PdPS
Band-gap energy: 1.4 eV

Bi2Te1.5S1.5
Band-gap energy: 0.2 eV

CuInS0.8Se1.2
Band-gap energy: 1.09 eV

Zn0.05Cd0.95S
Band-gap energy: 2.48 eV

Bi2Te1.6S1.4
Band-gap energy: 0.2 eV

Pb0.8Sn0.2S
Band-gap energy: 1.22 eV

HfS1.6Se0.4
Band-gap energy: 1.73 eV

CuAgZnSnS4
Band-gap energy: 1.4 eV

Bi2S3
Band-gap energy: 1.3 eV

CuInS0.4Se1.6
Band-gap energy: 0.99 eV